| Crystal | Band gap (eV) |
|---|---|
| lead bismuth oxybromide (PbBiO2Br) | 2.47 |
| Pb0.91Ge0.09Se | 0.28 |
| Pb0.93Sn0.07Te | 0.16 |
| PbTe0.55Se0.35S0.1 | 0.32 |